Calcium diphosphate (Ca₂P₂O₇) (E_g = 8.3 eV) is an insulator. The band gap of CaTa₄O₁₁ is 4.4 eV. Ca₂ZnN₂ possesses a band gap of around 1.6 eV. Take the band gap of calcium fluoride to be approximately 12.0 eV. The accepted value for the band gap of Ba0.928Ca0.072Si2 is approximately 1.17 eV. Calcium magnesium silicide (CaMgSi) (E_g = 0.26 eV) is a narrow-gap material. For Ca₂CdAs₂, the band gap is 1.0 eV. The accepted value for the band gap of ScCuCa0.01O2 is approximately 3.91 eV. The conduction band of Ca₅(PO₄)₂(SiO₄) lies approximately 5.16 eV above its valence band. The band gap of Ca₂SnS₄ is about 2.32 eV.